The bandgap of LiPd2Ge is 0 eV, as it is metallic.

Another example is Li3TaO4, with a bandgap of approximately 4.65 eV.

La3SnGa5O14's bandgap is 4.6 eV.

LaNiSn is metallic, so its bandgap is 0 eV.